With a band gap of 2.2 eV, Cs2TeBr6 is a semiconductor.

Cs3Sb0.48Bi1.52Cl9's band gap is 2.88 eV.

How wide is the band gap in Cs3Bi2I6Cl3? It's about 2.07 eV.

Cs2AgF4 is a semiconductor with a band gap of around 2.2 eV.